The band gap of MnGa₄ is 0 eV, as it is metallic.

BiMnO₃ is known to have a band gap of 0.9 eV.